Hg3Bi2S2Cl8
Forbidden gap: 3.26 eV

HgTlS2
Forbidden gap: 1.28 eV

InPS4
Forbidden gap: 3.44 eV

K2Au4CdS4
Forbidden gap: 2.79 eV

Eu2MnGe2S6O
Forbidden gap: 2.34 eV

Ba3Zr2S7
Forbidden gap: 1.28 eV